Table 1. Band gap of some solids
Material	Eg (eV)
CeFe2Al10	0.06
Cs2NaY0.997Ce0.003Br6	6.16
CeIr3B2	0
KCuCe2S6	1.8
Ce7Rh3	0
CeInPt4	0
Ce3Sn7	0
KCeSiS4	2.68
Ce2Ni3Si5	0
CeIr5	0